The band gap of SiSn2S4 is around 2.0 eV.

The band gap of SnS0.1Se0.9 is 0.86 eV.

Indium monosulfide's band gap is 1.9 eV.

The band gap of KBiS2 (alloy) is around 1.23 eV.

The band gap of CrAg(PS3)2 (1.32 eV) is narrower than that of Li2In2GeS6 (3.45 eV).